Bandgap
- TmCrO₃: 3.29 eV
- YRuO₃: 0.07 eV